UIrGe is metallic, so its energy gap is 0 eV. For UCo2, the energy gap is zero.